Energy gap
- Cs4Cd(BiCl6)2: 3.2 eV
- Cs2NaScI6: 3.1 eV